Measurements on H10SO8 (P-421c) yield a unit cell of a = 7.482 Å, c = 6.353 Å, 9.36 Å³ per atom. Measurements on PrRu4P12 (Im-3, filled skutterudite, 300 K) yield a unit cell of a = 8.042 Å. By experiment, one obtains for FePtSb6 (Im-3) a unit cell of a = 9.195 Å. By experiment, one obtains for BaGeF6 (R-3m) a unit cell of a = 7.292 Å, c = 7.103 Å, 13.63 Å³ per atom. Measurements on In1.942Sn0.058O3.026 (Ia-3) yield a unit cell of a = 10.125 Å. Measurements on Cu2.4Ni0.6Sn (Fm-3m) yield a unit cell of a = 5.987 Å. Measurements on ErCuAs2 (P4/nmm, 293 K) yield a unit cell of a = 3.865 Å, c = 9.802 Å, 18.30 Å³ per atom. By experiment, one obtains for LaIrAsO (P4/nmm) a unit cell of a = 4.087 Å. By experiment, one obtains for MoS2 (P63/mmc, 2H) a unit cell of c = 12.32 Å. Measurements on SiO2 (Amm2, 298 K) yield a unit cell of a = 12.48 Å, b = 21.037 Å, c = 13.47 Å, 21.05 Å³ per atom. By experiment, one obtains for C6H4BBr3N2Se (P21/c) a unit cell of a = 7.566 Å, b = 7.307 Å, c = 19.026 Å. By experiment, one obtains for SrV3O7 (Pmmn, 315 K) a unit cell of a = 5.299 Å, b = 10.527 Å, c = 5.318 Å, 13.48 Å³ per atom. Measurements on LaSi (Pnma) yield a unit cell of a = 8.392 Å, b = 3.999 Å, c = 6.062 Å. Measurements on CeRu4Sn6 (I-42m, tetragonal, non-centrosymmetric) yield a unit cell of a = 6.881 Å, c = 9.752 Å. Measurements on Co2AlO4 (Fd-3m) yield a unit cell of a = 8.096 Å. Measurements on HoNi4B (P6/mmm, polycrystal, 300 K) yield a unit cell of a = 4.97 Å, c = 6.942 Å.